NaVO3 has a 3.1 eV bandgap.

Eu2SiO4 has a bandgap of 2.5 eV.

ZrO2 is an insulator. Its bandgap is about 5.8 eV.

The bandgap in Ba3S(GeOS3) amounts to 3.63 eV.

CdO is a semiconductor with a bandgap of about 0.84 eV.

SnI2(O3F)2 is known to have a bandgap of approximately 4.08 eV.